| Crystal | Eg (eV) |
|---|---|
| manganese phosphide (MnP) | 0 |
| LaORuP | 0 |
| GaP0.2As0.8 | 1.65 |
| Eu3InP3 | 0.5 |
| GaInP2 | 1.9 |
| dinickel phosphide | 0 |